Measured properties

- Zn2SnO4 (Fd-3m, film): electronic permittivity (measured) 4.13
- CdSe (P63mc, along c, 300 K): electronic permittivity (measured) 6.3
- Al0.758In0.242N (P63mc, film, in the basal plane, 300 K): electronic permittivity (measured) 4.67
- YF3 (Pnma, along b, 295 K): electronic permittivity (measured) 2.397
- GaS (P63/mmc, in the basal plane, at 295 K, by far-infrared transmission, on a single crystal): electronic permittivity (measured) 7.2
- MgSiO3 (Pbca, along b, 60 K): electronic permittivity (measured) 2.69
- BN (P63/mmc, hexagonal (hBN), along c): electronic permittivity (measured) 2.86